E_g(Ti0.995Cu0.005O2) = 3.17 eV.

Re24Ti5 has a band gap of 0 eV. It is a metal.

Y0.667Cu3Ti4O12 and Gd2Ti2S2O5 have band gaps of 1.8 and 1.88 eV, respectively.

CBTi is a wide-gap material. Its band gap is about 3.36 eV.

Ti2AlN is a metallic conductor, and has no band gap.

The conduction band of CaLa2Ti3O10 lies 3.4 eV above its valence band.

TiRh3 is a metal (E_g = 0 eV).

Take the band gap of SrLa4Ti4O15 to be 3.82 eV.

TiGa3 is metallic, so its band gap is 0 eV.